composition & method & refractive index \\
\hline
CaMgSiO4 (Pnma, at 589 nm, greatest principal value) & experiment & 1.653 \\
Ca0.31Sr0.38Ba0.31F2 (Fm-3m, at 633 nm) & experiment & 1.452 \\
Cs2PtF6 (P-3m1, powder, at 589 nm, in the basal plane) & experiment & 1.568 \\
CsCdBr3 (P63/mmc, at 1000 nm) & experiment & 1.76 \\
Li2SO4 (P21/c, powder, at 589 nm, greatest principal value) & experiment & 1.475 \\
As2O3 (Fd-3m, powder, at 589 nm) & experiment & 1.748 \\
AlHO2 (Cmc21, at 589 nm, middle principal value) & experiment & 1.652 \\
KH2PO4 (I-42d, at 1045 nm, in the basal plane) & experiment & 1.4944 \\
CsCuCl3 (P6122, powder, at 589 nm, along c) & experiment & 1.885 \\
MgCl2(H2O)6 (C2/m, at 589 nm, least principal value) & experiment & 1.498 \\
CdTe (F-43m, at 10000 nm, 300 K) & experiment & 2.6724 \\
S (Fddd, at 589.3 nm, greatest principal value) & experiment & 2.245 \\
Cs2CuCl4 (Pnma, at 589 nm, middle principal value) & experiment & 1.648 \\
NaNO2 (Imm2, along c) & experiment & 1.4125 \\
Sc0.16Al0.84N (P63mc) & experiment & 2.16 \\
K2TiF6 (P-3m1, at 589 nm, in the basal plane) & experiment & 1.475 \\
MnCl2 (R-3m, powder, at 589 nm, in the basal plane) & experiment & 1.708 \\
Li3Na3Al2F12 (Ia-3d, powder, at 589 nm) & experiment & 1.34 \\
MgH2 (P42/mnm, at 589.3 nm, alpha, rutile type, along c) & experiment & 1.96 \\
GdScO3 (Pnma, film, at 400 nm) & experiment & 2.17 \\
CsClO4 (Pnma, powder, at 589 nm, greatest principal value) & experiment & 1.479 \\
SrCO3 (Pnma, powder, at 589 nm, middle principal value) & experiment & 1.663 \\
TaCu3S4 (P-43m, film, at 852 nm) & experiment & 2.19 \\
CsCuCl3 (P6122, powder, at 589 nm, in the basal plane) & experiment & 1.75 \\